Some typical values of the forbidden gap are 3.94 eV for gallium(III) iodate (Ga(IO3)3), 1.65 eV for ThSeO, 7.52 eV for BaAlBO3F2, 3.9 eV for copper selenite (CuSeO3), 3.6 eV for manganous oxide, 3.52 eV for Ba2ZnTeO6, 0.25 eV for tetratitanium heptaoxide (Ti4O7), 0 eV for ruthenium oxide (RuO2), 5.2 eV for CsSc(SeO3)2 and 1.0 eV for Fe2Mo3O8.